Bandgap
- PbSb₂S₄: 1.13 eV
- Pb0.67La0.22TiO3: 3.26 eV
- La₂PbSe₄: 1.26 eV
- lead tin tetrafluoride (PbSnF₄): 3.5 eV
- Pb0.94Sn0.06Se0.94Te0.06: 0.16 eV
- PbO (tetragonal): 1.9 eV